MnO2 (β) (Eg = 0.26 eV) is a narrow-gap material.

NdCoAsO has a forbidden gap of 0 eV. It is a metal.